Os2Zr is metallic, so its bandgap is 0 eV. E_g(CsCuZrS3) = 1.42 eV. BZO (BaZrO3) has a 5.3 eV bandgap. Zr5Ge3 is a metal, with no bandgap. Zr4Rh2O has no bandgap: it is a metal. The bandgap in KZrCuSe3 amounts to around 0.9 eV. E_g(CsZr0.5W1.5O6) = 3.5 eV. The bandgap in RbCuZrSe3 amounts to about 0.95 eV. The bandgap is 1.09 eV in EuZrS3, against 1.07 eV in SnZrSe3.